Some typical values of the band-gap energy are 2.2 eV for K3Sm(AsS4)2, 0 eV for AgMo6S8, 1.27 eV for Cu2ZnSnS1.84Se2.16 and 1.56 eV for TlSbS2.